Measured properties

## AlN (P63mc, film): Ionisation energy of the shallow Si donor in wurtzite AlN, as depth below the conduction band edge (+/- 1.5 meV); the donor is Si on the Al site, not on the N site
Measured results
value: 63.5 meV

## Zr2Co (I4/mcm, polycrystal): Energy of the low-lying optical phonon, as the main Einstein term fitted to the measured lattice heat capacity, in Zr2Co with 60% of the Co replaced by Ni (8.74 meV without Ni)
Measured results
value: 7.95 meV

## CdTe (F-43m, film): Energy barrier for thermal emission of two electrons from the indium DX centre in In-doped CdTe, returning it to the ionised substitutional donor (DX- to D+ plus 2e), at zero pressure
Measured results
value: 255 meV

## GaN (P63mc): Level (-/0) of the shallow Be-related acceptor behind the 3.38 eV luminescence of dilute Be-doped GaN: height above the valence band maximum (assigned in this source to Be on a Ga site, but later reassigned by the same group to a Be-containing complex)
Measured results
value: 113 meV

## GaAs (F-43m, film): Ionisation energy of the isolated shallow Se donor in GaAs: depth of its ground state below the conduction-band minimum (positive = bound), in the dilute limit
Measured results
value: 5.89 meV

## SrCuO2 (Cmcm, 4 K): Approximate spin pseudogap that opens in the two-spinon magnetic excitation spectrum at 4 K when 1% of Sr is replaced by La (the undoped chains have no spin gap; this is not the electronic band gap)
Measured results
value: 7 meV

## SiC (P63mc, 4-layer polytype, film): depth below the conduction-band edge of the shallow donor level of dilute N in 4H-SiC
Measured results
value: 60.2 meV

## YbMnSb2 (P4/nmm, 5.5 K): Next-nearest-neighbour in-plane Mn-Mn exchange (along a) times spin, S*J2, fitted to spin waves of the C-type antiferromagnet (H = sum of J Si.Sj, each pair once; positive is antiferromagnetic)
Measured results
value: 10.7 meV

## WS2 (P63/mmc, film, 2 layers): Zero-phonon energy of the occupied in-gap level of an isolated, negatively charged C atom on an S site in bilayer WS2, relative to the Fermi level set by the graphene/SiC substrate (negative is below it)
Measured results
value: -210 meV

## Si (Fd-3m): Transport band gap of Si after the change from the diamond structure to BC8 (Si-III, Ia-3), from a fit of conductivity to exp(-Eg/2kT) between 180 and 300 K: 30 ± 8 meV. This is the gap of the BC8 phase itself, not a difference; it is narrower than diamond Si's 1.1 eV
Measured results
value: 30 meV

## GaSb (F-43m, 80 K): Shift of the fundamental absorption edge to lower energy (positive = red shift) in GaSb doped with 2e18 Ni per cm3 (amount added, about 0.01% of the Ga sites), relative to undoped GaSb, at 80 K
Measured results
value: 30 meV

## AlAs (F-43m, film): Strain splitting of the X conduction-band minima of AlAs under the slight (001) biaxial compression of lattice matching to GaAs (in-plane strain about -0.14%, tensile positive): the out-of-plane (longitudinal) valley lies above the two in-plane (transverse) valleys by this amount, confinement excluded
Measured results
value: 23 meV

## InCuSe2 (I-42d, film): Ionisation energy of the third acceptor A3 in CuInSe2, measured upward from the valence band maximum (uncertainty 10 meV); the authors tentatively assign this acceptor to the In vacancy
Measured results
value: 135 meV

## C (P6/mmm, film, 3 layers): Work function of three-layer graphene minus that of the thick, graphite-like part of the same flake (positive: the thin sheet's is higher), hole-doped on SiO2 and measured in air
Measured results
value: 26 meV

## GaN (F-43m, film): Hole binding energy of the Mg acceptor (Mg on the Ga site) in zinc-blende GaN, i.e. the acceptor level's height above the valence band maximum (positive = inside the gap), at dilute doping; uncertainty 1 meV
Measured results
value: 236 meV

## InP (F-43m, 8 K): Binding energy of the Si donor level tied to the higher X1c conduction-band valley of InP, measured downward from that X minimum (positive means below it); this is not the shallow donor level under the Gamma band edge
Measured results
value: 175 meV

## SiC (P63mc, 4-layer polytype): Donor activation energy (depth below the conduction band edge) in sulfur-implanted n-type 4H-SiC; the deeper of two levels in a fit that assumes one each for the hexagonal and cubic sites
Measured results
value: 410 meV

## Cr2FeS4 (Fd-3m, polycrystal): Activation energy E of electrical resistance, R = R0 exp(E/kT), in the paramagnetic state with 4% of the Fe missing (nominal Fe0.96Cr2S4); it rises with Fe deficiency
Measured results
value: 52 meV

## GaAs (F-43m, film): Hole binding energy of the dilute Si acceptor on an As site in GaAs (level above the valence-band top)
Measured results
value: 34 meV

## GaSb (F-43m, 80 K): Shift of the fundamental absorption edge to lower energy (positive = red shift) in GaSb doped with 2e17 Ni per cm3 (amount added), relative to undoped GaSb, at 80 K
Measured results
value: 22 meV

## CdTe (F-43m, film, 5 K): Band gap (first heavy-hole to first conduction subband) at 5 K of a (001) superlattice of 32.2 A HgTe wells and 32.7 A Cd-rich barriers, about 10 cation planes each. The barriers are not pure CdTe but Hg(1-x)Cd(x)Te with mean x about 0.55
Measured results
value: 210 meV

## GaN (F-43m, film, 30 K): Rise of the band-edge photoluminescence peak energy of zinc-blende GaN(1-x)P(x) at the P-rich (GaP) end of the series, as the P fraction x goes from 0.977 to 0.993 (N from 2.3% to 0.7%), at 30 K and ambient pressure; positive means higher energy with more P
Measured results
value: 160 meV

## WSe2 (P63/mmc, film, 1 layer): Depth below the conduction band minimum (positive = below) of the onset of the lowest unoccupied in-gap state of a single top-side Se vacancy in monolayer WSe2 on graphene, by tunnelling spectroscopy
Measured results
value: 594 meV

## CdTe (F-43m, film, 300 K): Band gap (first heavy-hole to first conduction subband) at 300 K of a (001) superlattice of 32.2 A HgTe wells and 32.7 A Cd-rich barriers, about 10 cation planes each. The barriers are not pure CdTe but Hg(1-x)Cd(x)Te with mean x about 0.55
Measured results
value: 300 meV

## GaCuSe2 (I-42d, film, 10 K): Largest redshift (lowering) of the near-band-edge luminescence at 10 K in strained CuGaSe2 epilayers on GaAs(001), relative to unstrained bulk crystals. Positive means a lower emission energy. The substrate puts the layer under in-plane biaxial tension; the amount of strain is not stated
Measured results
value: 22 meV

## CdTe (F-43m, film, 300 K): Band gap (first heavy-hole to first conduction subband) at 300 K of a (001) superlattice of 67 A HgTe wells (about 21 cation planes) and 60 A Cd-rich barriers (about 19 planes). The barriers are not pure CdTe but Hg(1-x)Cd(x)Te with mean x about 0.63
Measured results
value: 120 meV

## CdTe (F-43m, film, 295 K): Approximate decrease of CdTe's room-temperature band gap (positive means narrower) with 4 mol% O implanted and then pulsed-laser melted, where O uptake has saturated. The fraction of Te sites holding O, about 0.012, was inferred from this shift with an assumed band-anticrossing coupling of 2.2 eV, not measured
Measured results
value: 130 meV

## ZnTe (F-43m): Binding energy of the hole at the phosphorus acceptor (P on a Te site) in ZnTe: ground-state level above the valence band maximum, at dilute doping
Measured results
value: 60.5 meV

## SiC (R3m, 15-layer polytype, 77 K): Ionisation energy of the Al acceptor (level above the valence band top) in 15R-SiC, deepest of the three cubic-like sites; dilute Al, about 1e18 cm-3; uncertainty about 7 meV
Measured results
value: 236 meV

## FeSi (Pm-3m): Band gap of FeSi in the P2_13 (B20) structure rather than the CsCl type: the B20 phase's own transport gap, not a difference, from activated resistivity between 67 and 152 K
Measured results
value: 57.1 meV

## InP (P63mc, nanostructure): Band gap of wurtzite InP minus that of zinc-blende InP, from band-edge photoluminescence of nanoneedles between 4 and 298 K (fitted 0 K gaps: 1.496 eV in wurtzite, 1.413 eV in zinc blende). Positive means wurtzite has the wider gap, so the gap falls on going from wurtzite to zinc blende
Measured results
value: 80 meV

## BiI (C2/m): Bulk band gap of low-temperature alpha-Bi4I4 (C2/m, double-layer stacking, below 295 K) at the M-bar point of (001), about 85 meV; high-temperature beta-Bi4I4 (C2/m, single-layer stacking) has about 100 meV in the same study, so the gap widens by about 15 meV from alpha to beta (phases measured at different temperatures)
Measured results
value: 85 meV